Band-gap energy
- nickel (Ni): 0 eV
- Ni0.3333TiS2: 0 eV
- LaNiPO: 0 eV
- Ni4Mo: 0 eV
- Sr2Ni0.6Zn0.4TeO6: 3.8 eV
- Ni(HO)2: 3.5 eV
- YNi5: 0 eV
- thulium nickel borocarbide (TmNi2B2C): 0 eV
- NiHf2: 0 eV
- dimagnesium nickel tetrahydride (Mg2NiH4): 1.68 eV